Experimental results

CsCl (Pm-3m): Photon energy of the middle of three luminescence bands seen in Br-doped CsCl, in a study of excitons localized at Br ions (emission after lattice relaxation, not an absorption edge or band gap) by measurement -> value 4.34 eV
ZnTe (F-43m, 4.2 K): Height of the V2+/V+ acceptor level of substitutional V on the Zn site above the valence-band edge of ZnTe (positive = above the edge), from the low-temperature optical charge-transfer threshold; nominally 1000-7000 ppm V by measurement -> value 1.17 eV
Si (Fd-3m): Donor level in Co-doped Si, as its height above the valence-band maximum (E − Ev, positive into the gap); at most about 3e14 electrically active Co per cm3, lattice site not identified by measurement -> value 0.4 eV
AlAs (F-43m, 12 K): Bowing parameter of the indirect Gamma-X gap of AlxGa1-xAs, the x^2 coefficient in the fit Eg = 1.988 + 0.207x + 0.055x^2 eV (x the Al fraction, 0.38 < x < 0.81, 12 K); positive means that the alloy's gap lies below the straight line between the AlAs and GaAs X gaps by measurement -> value 0.055 eV
NaCl (Fm-3m, film): Local work function of Ag(100) covered by ultrathin NaCl (vacuum level above the silver Fermi level), one value within +/- 0.1 eV for films of 1 to 3 monolayers. The films are supported and cube-faced, not free-standing (110) slabs by measurement -> value 3.2 eV
GeO2 (P3121, polycrystal): Effective activation energy for thermal dissociation (ionisation, probably as a deep donor) of neutral muonium, the light analogue of H, in the centre assigned to muonium trapped at an oxygen vacancy (H on an O site). Dilute limit; the centre disappears between 500 and 700 K; positive means energy is needed by measurement -> value 0.9 eV
SiPd2 (P-62m, film): Activation energy (2.1 ± 0.2 eV, positive barrier) for Si transport through epitaxial Pd2Si at 450-500 °C, which the author assigns to lattice diffusion by Si vacancies. It is the whole Arrhenius energy of vacancy-mediated diffusion, not the vacancy formation energy alone, and the two Si sites are not distinguished by measurement -> value 2.1 eV
C (Fd-3m): Activation energy for migration of the neutral <001>-split carbon self-interstitial (R2 centre) in diamond (barrier height, positive; uncertainty 0.2 eV), from its annealing out near 700 K by measurement -> value 1.6 eV
TiC (Fm-3m): Activation energy of carbon self-diffusion in TiC0.97 at 1723-2553 K; the crystal already holds structural C vacancies, so this reflects C vacancy migration and is not a formation energy by measurement -> value 4.094 eV
NaCl (Fm-3m): Migration energy (hop barrier) of a Na vacancy in NaCl, from the extrinsic conductivity slope at 553-680 C by measurement -> value 0.75 eV
SrCl2 (Fm-3m): Formation enthalpy of one anion Frenkel pair (a Cl vacancy plus a Cl interstitial) in fluorite SrCl2, positive meaning it costs energy: lower end of the experimental range 1.6–1.8 eV by measurement -> value 1.6 eV
Si (Fd-3m): Depth of the gold acceptor level (0/-) below the conduction band edge in Au-doped Si by measurement -> value 0.54 eV
SiC (P63mc, 6-layer polytype): Energy of a 3T2 excited level of neutral Mo4+ above its 3A2 ground level, on a quasi-cubic Si site in 6H-SiC (the lower of two zero-phonon absorption lines identified by magnetic resonance; not a distance from a band edge) by measurement -> value 1.147 eV
Si (Fd-3m): Donor level of dilute interstitial (not substitutional) Mo in silicon, height above the valence band edge (average of published DLTS results, ±0.01 eV) by measurement -> value 0.28 eV
GaP (F-43m): Height above the valence-band top of the acceptor level produced by dilute Cu diffused into GaP (the Cu centre's lattice site is not identified) by measurement -> value 0.68 eV
CdTe (F-43m, film, 5 K): Band gap at 5 K (high-energy edge of the photoluminescence) of a (001) CdTe/ZnTe superlattice with unequal layers, 29 Å CdTe and 35 Å ZnTe, about 9 Cd planes and 11 Zn planes per period by measurement -> value 1.78 eV